compound & method & value [× 10⁻¹¹ per Pa] \\
\hline
Si (Fd-3m, 295 K): piezoresistance coefficient π44 (off-diagonal resistivity, as a fraction of the unstressed resistivity, per unit of shear stress in the cube axes, tension being positive) of p-type silicon with about 5e17 boron atoms per cm3, at room temperature & experiment & 108.3 \\
SiC (P63mc, 6-layer polytype, 295 K): piezoresistance coefficient π11 (relative change of the basal-plane resistivity per unit of tensile stress parallel to the current; negative means that it falls) of n-type 6H-SiC with 1.8e17 donors per cm3, at room temperature & experiment & -7.2 \\